The band gap is 1.32 eV in TeI (α), against 1.3 eV in MnTe.

The conduction band of SiSbTe₃ lies approximately 0.6 eV above its valence band.

CuTe₂Br is a semiconductor whose band gap is about 1.2 eV.

La₂TeO₆ is characterized by a band gap of about 4.3 eV.

Another example is ThTeO, with a band gap of around 1.45 eV.

CdTe is characterized by a band gap of 1.48 eV.

It takes 1.4 eV to lift an electron across the band gap of ZnIn₂Te₄.

The conduction band of GaTe0.6Se0.4 lies around 1.78 eV above its valence band.

PbGd₂Te₄ possesses a band gap of 0.46 eV.